composition & method & value [W/(m K)] \\
\hline
Mg2SiO4 (Fd-3m, polycrystal, 298 K): Lattice thermal conductivity of iron-bearing ringwoodite at room temperature under 20 GPa of hydrostatic compression (not uniaxial stress), up from 4.84 W/(m K) at 1 atm; both values are from the authors' fit to measurements at 0-25 GPa, taken to zero water content & experiment & 12.4 \\
BN (P63/mmc, 295 K): Room-temperature thermal conductivity of zinc-blende (cubic) BN, the phase taken in place of hexagonal BN, without isotope enrichment. It is the cubic phase's own value, not a difference from the hexagonal phase & experiment & 740 \\
Mg2SiO4 (Fd-3m, polycrystal, 298 K): Lattice thermal conductivity of iron-bearing ringwoodite at 20 GPa and room temperature, up from 4.84 W/(m K) at 1 atm (both from a fit, quadratic in pressure, to measurements over 0-25 GPa, taken to zero water content) & experiment & 12.4 \\
SiO2 (P42/mnm, 295 K): Room-temperature lattice thermal conductivity of pure single-crystal stishovite compressed to about 52 GPa, the onset of the transition to the CaCl2-type phase; it falls with pressure from 80 W/(m K) at ambient pressure (systematic uncertainty about 15-20%) & experiment & 60 \\